The energy gap is 0.05 eV for LaPdBi, 0 eV for lanthanum sesquicarbide (La₂C₃), 0 eV for lanthanum diiodide (LaI₂) and 0 eV for Co₄La₃Sn₁₃.